LaBiFe₂O₆ has a 2.17 eV bandgap. With a bandgap of 1.55 eV, Ba₂BiInS₅ is a semiconductor.